formula & method & ordered moment [μB] \\
\hline
La2O2Mn2OSe2 (I4/mmm, powder, tetragonal layered, for Mn) & experiment & 4.5 \\
CaCo1.86As2 (I4/mmm, collapsed-tetragonal ThCr2Si2-type, for Co, 4 K) & experiment & 0.43 \\